SrSnO3 possesses a band gap of 4.16 eV. Cu2NiSnSe4 (Eg = 1.1 eV) is a semiconductor. YbZnSn is metallic, so its band gap is 0 eV. For Cs2SnCl5.11Br0.89, Eg = 4.42 eV.